Values from experiment

ZnTe (F-43m, film): Band-gap bowing coefficient b of ZnTe-ZnS alloys (S replacing Te), from a quadratic fit to optical gaps measured over a wide range of composition: Eg = 3.71 - 5.27x + 3.83x^2 eV, with x the Te fraction in ZnS(1-x)Te(x). Positive b means the gap lies below the straight line between ZnS and ZnTe, so a little S lowers the gap of ZnTe | lab-measured | value 3.83 eV
GaAs (F-43m, film): Allowed direct gap (valence-band top to the Gamma-derived conduction state, above the minimum gap) of the (GaAs)1/(AlAs)1 (001) superlattice (n = 1) | lab-measured | value 2.2 eV
GaS (P63/mmc, 77 K): Photon energy of the below-gap photoluminescence band at 77 K in phosphorus-doped p-type GaS, assigned to a complex of a vacancy and a P acceptor (an emission energy, not a band gap or a shift; P amount and site not stated in the abstract) | lab-measured | value 2.12 eV
AgCl (Fm-3m): Peak photon energy of the luminescence of the dilute iodide centre in AgCl at low temperature, when excited in the centre's own 3.13 eV absorption band | lab-measured | value 2.67 eV